CuCr₂Se₄ is metallic, so its bandgap is 0 eV.

SnCu₅ is a metal, with no bandgap.

The valence and conduction bands of copper selenophosphate (Cu₃PSe₄) are separated by 1.35 eV.

The bandgap in Cu0.2Ag0.8InTe2 amounts to approximately 0.93 eV.

Cu₂BaSnSe₂S₂ has a 1.63 eV bandgap.

For Nb₈Cu₂O₂₁, $E_g$ = 1.65 eV.